Experimental results

compound, source, unit cell
"Rb2MnCl6 (Fm-3m, powder)", experimental, a = 9.838 Å